| Material | $E_g$ (eV) |
|---|---|
| CsPbPSe4 | 2.08 |
| Cs2BiAgCl6 | 2.77 |
| Cs2In2Cl6 | 3.0 |
| CsSnI2Br | 1.4 |